BPS4's band gap is 3.3 eV. Cs4GeP4Se12 is known to have a band gap of 2.0 eV. ZnSiP2 is a semiconductor with a band gap of around 2.1 eV. Consider Cd4P2Cl3, which has a band gap of 2.21 eV. Take the band gap of SrSn(PO4)2 to be approximately 3.76 eV. InPS4 possesses a band gap of about 3.44 eV. With a band gap of 1.6 eV, BaGe7P12 is a semiconductor. TiOsP is a metallic conductor, and has no band gap. ZnP2 (P41212) has a band gap of approximately 2.21 eV. Cu2PHO5 is a wide-gap material with a band gap of 3.2 eV.